LaTa3O9 has a wider forbidden gap (3.87 eV) than LaCuOTe (2.31 eV).

Consider Ba2ZrTiO6, which has a forbidden gap of 3.3 eV.

The accepted value for the forbidden gap of La2Co2Se2O3 is approximately 1.4 eV.

Ca2FeClO3 is a semiconductor whose forbidden gap is about 2.19 eV.

BaZr0.5Sn0.5O3 (E_g = 4.2 eV) is a wide-gap material.

For LiNb0.11Ta0.89O3, E_g = 4.01 eV.

SrBi2Ta2O9 is known to have a forbidden gap of 4.0 eV.

Take the forbidden gap of SrPd3O4 to be around 0.22 eV.

The conduction band of Ba2Mg(BO2)6 lies 6.97 eV above its valence band.